| formula | net moment [μB per formula unit], lab-measured |
|---|---|
| EuAu5 (P6/mmm, at 2 K, by magnetisation measurements, on a single crystal) | 7 |